Laboratory data

| formula | unit cell, experimental |
|---|---|
| BaBiO3 (C2/m, powder) | b = 6.14 Å |
| Li0.10Ag0.90GaSe2 (I-42d) | a = 5.976 Å, c = 10.855 Å |
| Cu4Si2NiS7 (C2) | 17.69 Å³ per atom |
| C22H18NPCuI (P-1, 293 K) | a = 8.355 Å, b = 9.828 Å, c = 14.196 Å |
| KBF4 (Pnma) | a = 8.1 Å, b = 5.18 Å, c = 6.64 Å, 11.61 Å³ per atom |
| CaAl2Si2O8 (P-1) | 12.87 Å³ per atom |
| NaLiMoH4O6 (Pbca) | a = 8.219 Å, b = 10.372 Å, c = 13.277 Å, 10.88 Å³ per atom |
| Cs2AgBiCl6 (Fm-3m, 293 K) | a = 10.793 Å, 31.43 Å³ per atom |
| CsUO3Cl (P21/m, 296 K) | a = 7.777 Å, b = 4.125 Å, c = 8.77 Å |
| TbCo2Ge2 (I4/mmm) | a = 3.979 Å, c = 10.105 Å, 16.00 Å³ per atom |
| Bi2Te0.78Se2.22 (R-3m, rhombohedral tetradymite, random anion alloy, 300 K) | c = 29.23 Å |
| La2WO6 (Pmn21, 298 K) | a = 16.555 Å, b = 8.886 Å, c = 5.521 Å, 15.04 Å³ per atom |